The band gap is 1.65 eV for Cu₂MgSn₃S₈ and 1.71 eV for SnS1.2Se0.8.